Laboratory data

## Cd0.992Ni0.008S (P63mc, film)
Lab-measured results
unit cell: a = 4.113 Å, c = 6.674 Å

## EuAgSeF (P4/nmm, powder)
Lab-measured results
unit cell: a = 4.154 Å

## Mn4Nb2O9 (P-3c1)
Lab-measured results
unit cell: a = 5.335 Å, c = 14.32 Å, 11.77 Å³ per atom

## Ba2CuSi2O7 (P-421m)
Lab-measured results
unit cell: a = 8.284 Å, c = 5.313 Å, 15.19 Å³ per atom

## C7H4FeN3O2S2 (P-1, 273 K)
Lab-measured results
unit cell: 12.81 Å³ per atom

## C3H4O3 (P21, 150 K)
Lab-measured results
unit cell: 8.22 Å³ per atom

## CuGeO3 (Pmma, 295 K)
Lab-measured results
unit cell: b = 2.941 Å

## Na3PS2O2 (Pbca)
Lab-measured results
unit cell: a = 5.865 Å, b = 17.536 Å, c = 11.304 Å, 18.17 Å³ per atom

## ErRhIn (P-62m)
Lab-measured results
unit cell: a = 7.465 Å, c = 3.84 Å

## TmNiSn (Pnma, polycrystal)
Lab-measured results
unit cell: c = 7.621 Å

## N4S4O3 (P21/c)
Lab-measured results
unit cell: 16.30 Å³ per atom

## C8H4N2O (P-1, 100 K)
Lab-measured results
unit cell: 11.19 Å³ per atom

## Pr3InO (Pm-3m, powder)
Lab-measured results
unit cell: a = 4.96 Å

## AgLaSiS4 (P21/c, 298 K)
Lab-measured results
unit cell: b = 10.556 Å

## TiZrNbHf (Im-3m)
Lab-measured results
unit cell: a = 3.436 Å

## TaS2 (P63/mmc, powder)
Lab-measured results
unit cell: a = 3.315 Å

## C7H7N5O2S (P-1, 296 K)
Lab-measured results
unit cell: a = 7.04 Å, b = 7.171 Å, c = 10.367 Å

## ZrSe2 (P-3m1, 1T layered)
Lab-measured results
unit cell: c = 6.136 Å

## Cu3NbS3.2Se0.8 (P-43m)
Lab-measured results
unit cell: a = 5.534 Å

## Ba2NbN3 (C2/c)
Lab-measured results
unit cell: a = 6.132 Å

## YCo2 (Fd-3m, cubic Laves phase (C15))
Lab-measured results
unit cell: a = 7.223 Å

## PtS2 (P-3m1)
Lab-measured results
unit cell: a = 3.537 Å, c = 5.019 Å, 18.13 Å³ per atom

## Mo2Ti2AlC3 (P63/mmc, powder)
Lab-measured results
unit cell: a = 3.021 Å, c = 23.543 Å

## YC2 (I4/mmm)
Lab-measured results
unit cell: a = 3.677 Å, c = 6.188 Å, 13.95 Å³ per atom